It takes approximately 2.17 eV to lift an electron across the band gap of Li2MnO3. Mn3Ga has a band gap of 0 eV. It is a metal. The band gap in Eu2MnGe2S6O amounts to around 2.34 eV. Mn2AlB2 is a metallic conductor, and has no band gap. The accepted value for the band gap of LuMnO3 is around 1.1 eV. The band gap of ErMnO3 is 1.6 eV. Take the band gap of Mn(SbO2)2 to be 2.65 eV. Another example is MnGa2Se4, with a band gap of 2.5 eV. The band gap of CaMnGe2O6 is about 3.44 eV. For MnP4 (C2/c), Eg = 0.28 eV.